CeMg2Cu9 is a metallic conductor, and has no band gap. Magnesium metal is metallic, so its band gap is 0 eV. Magnesium tin nitride (MgSnN2) is a semiconductor. Its band gap is about 2.3 eV. MgY6Si2S14 has a 2.26 eV band gap. Mg3Sb1.5Bi0.5 is a narrow-gap material whose band gap is 0.28 eV. Mg3Sb1.2Bi0.8's band gap is about 0.24 eV. The band gap in Mg2GeSe4 amounts to around 2.02 eV. The band gap in Sr2Mg(BO3)2 amounts to around 7.21 eV. MgCu2 is metallic, so its band gap is 0 eV. Dimagnesium silicide (Mg2Si) has a band gap of around 0.78 eV.